It takes around 2.5 eV to lift an electron across the band gap of RbTaN₂.

KMo₆S₈ is a metal, with no band gap.

Mo₆S₈Tb is a metal (Eg = 0 eV).

How wide is the band gap in Mo₆S₃Br₆? It's 1.64 eV.